Measured properties

| composition | unit cell, experimental |
|---|---|
| Tb2Tl (P63/mmc) | a = 5.365 Å, c = 6.694 Å, 27.81 Å³ per atom |
| Zr(MoO4)2 (Pmn21, powder, 295 K) | a = 5.88 Å, b = 7.316 Å, c = 9.139 Å |